For Rb4GeP4S12, $E_g$ = 3.0 eV. With an energy gap of 2.5 eV, MgYb2S4 is a semiconductor. For GaS0.37Se0.63, $E_g$ = 2.24 eV. Cu2GeS0.6Se2.4 has an energy gap of 1.07 eV.